Experimental results

[experimental] LiAl(SiO3)2 (C2/c, along b): static permittivity = 8.463
[experimental] Al0.99Fe0.01HO2 (Pnma, along b): static permittivity = 7.848
[experimental] Nd2TiZnO6 (P21/c, polycrystal): static permittivity = 36.23
[experimental] ZrTa2CoO8 (P2/c): static permittivity = 23.54
[experimental] NaV2O5 (Pmmn, along a, 300 K): static permittivity = 9.5
[experimental] CO2 (Pa-3, polycrystal, 96% dense): static permittivity = 2.12
[experimental] Ba0.5Sr0.5TiO3 (Pm-3m): static permittivity = 1077
[experimental] TbFeO3 (Pnma, orthorhombic perovskite, along b, 300 K): static permittivity = 22.6
[experimental] Ba5Nb3TaO15 (P-3m1, polycrystal, 90.4% dense): static permittivity = 32.2
[experimental] Fe2Mo3O8 (P63mc, roughly, along c, below about 60 K, by dielectric measurement): static permittivity = 15
[experimental] Ba3Sr2Ta4O15 (P-3m1): static permittivity = 34.3
[experimental] NbO2F (Pm-3m): static permittivity = 80
[experimental] Ga2O3 (C2/m, monoclinic beta, along b): static permittivity = 10.87
[experimental] AgCl (Fm-3m, 295 K): static permittivity = 11.15
[experimental] CdTe (F-43m, 0 K): static permittivity = 10.31
[experimental] HfPbO3 (Pbam, powder): static permittivity = 120